The band gap is 0.7 eV for RhSe3, 1.9 eV for SnS1.6Se0.4, 1.17 eV for Hg2GeSe4, 1.45 eV for Sr0.25Pb1.75GeSe4, 1.41 eV for SnS0.34Se1.66 and 1.56 eV for BaHgSe2.